Li5AlSe4
Band gap: 3.65 eV

Li0.2Na0.8AsSe2
Band gap: 1.57 eV

lithium ruthenate (Li2RuO3)
Band gap: 0.11 eV

barium lithium fluoride
Band gap: 9.8 eV

Li2Ga2GeS6
Band gap: 3.51 eV

Li2SrSiS4
Band gap: 3.94 eV